AgBiO3 is a semiconductor. Its bandgap is 0.87 eV. Lu3Al5O12 is an insulator. Its bandgap is 7.0 eV. The bandgap of KBiFe2O5 (1.6 eV) is narrower than that of Na2Ta4O11 (4.3 eV). It takes 3.3 eV to lift an electron across the bandgap of K4Nb6O17. Take the bandgap of Li3CuO3 to be 0.88 eV. KZn2BO3Br2 is an insulator with a bandgap of 5.93 eV. For YZnAsO, E_g = 1.9 eV. Consider Ba3SiO, which has a bandgap of 0.62 eV. Lu2Si2O7 exhibits a bandgap of 7.15 eV.